BaB₂O₄ has a wider energy gap (6.2 eV) than BaSnS₂ (2.4 eV).

Ba₃(VO₄)₂ has an energy gap of 3.8 eV.

Ba₂CoO₂Ag₂Se₂ has a 1.49 eV energy gap.

It takes 2.22 eV to lift an electron across the energy gap of BaGa₂GeSe₆.

What is the energy gap of BaBiSe₃? It is 0.9 eV.